Table 9. Band gap of some solids
Material	E_g (eV)
Te2Pd	0
Pd3P	0
Bi2Pd(SeO3)4	2.06
TaPdTe5	0
Li2Pd3B	0
ThPd2B2C	0
La7Pd3	0
InPd	0
Pd4Se	0
BaPd(SeO3)2	2.15